Values from experiment

## GaN (P63mc, film): Mean Sc-N nearest-neighbour bond length in wurtzite ScxGa1-xN at x = 0.15
Measured results
value: 2.069 A

## Li3P (P63/mmc, powder): Lattice constant c of hexagonal Li3P compressed to 1.54 GPa (the source compares it with an earlier ambient-pressure value of 7.5940 A)
Measured results
value: 7.492 A